| Compound | E_g (eV) |
|---|---|
| Cu2ZnSn0.3Ge0.7S4 | 1.98 |
| KSbS2 | 1.67 |
| Cd2Hg2Br2S2 | 2.41 |
| ScTlS2 | 1.51 |
| BS | 3.1 |
| K2Zn3S4 | 3.7 |
| Sn2SbS2I3 | 1.5 |
| Tl3VS4 | 1.8 |
| In4S5 | 0.9 |
| MnGa2S4 | 3.47 |